Take the band gap of Ca₃Ti₂O₇ to be 3.94 eV.

For Ba₂Sb₂O₂S₃, $E_g$ = 2.78 eV.

Y₃Fe₅O₁₂ is a semiconductor. Its band gap is 2.8 eV.

What is the band gap of YbMnO₃? It is 1.35 eV.

The valence and conduction bands of CuCrO₂ are separated by around 3.2 eV.

CsAl0.33W1.67O6 is a wide-gap material with a band gap of about 3.5 eV.

Another example is Sr₃MgSi₂O₈, with a band gap of 5.96 eV.

$E_g$(Pu₂TeO₂) = 0.65 eV.

Sr₂GaO₃CuS has a 2.43 eV band gap.

Lu₃Al₅O₁₂ has a band gap of about 7.0 eV.